For Sr3Sc2Cu2S2O5, the bandgap is 3.14 eV.

SrRbFe4As4 is a metallic conductor, and has no bandgap.

SrSn(PO4)2 possesses a bandgap of around 3.76 eV.

$E_g$(Sr2Cu(ClO)2) = 2.0 eV.

SrNi2P2 is a metallic conductor, and has no bandgap.

Sr3GeOS4 ($E_g$ = 4.1 eV) is a wide-gap material.

Sr2CdGe2OS6 is a wide-gap material. Its bandgap is about 3.13 eV.

Take the bandgap of strontium bismuth niobium oxide (SrBi2Nb2O9) to be 3.43 eV.

The conduction band of Sr5Ta4O15 lies around 4.75 eV above its valence band.

What is the bandgap of Sr2SiS4? It is around 4.35 eV.